Going from Sr0.95Ti0.95Cu0.05O3 to La2CaB10O19, the bandgap rises from 3.27 eV to 8.3 eV. CsNbWO6's bandgap is around 3.5 eV. It takes 8.7 eV to lift an electron across the bandgap of Mg3Al2Si3O12. For Ba5Nb4O15, the bandgap is 3.8 eV. Consider NdGaO3, which has a bandgap of 3.8 eV. It takes approximately 3.89 eV to lift an electron across the bandgap of Li0.062Ni0.938O. LiFeP2O7 possesses a bandgap of 2.58 eV. The bandgap in PbVO3Cl amounts to 2.25 eV. LiNb0.94Ta0.06O3 is characterized by a bandgap of 3.87 eV.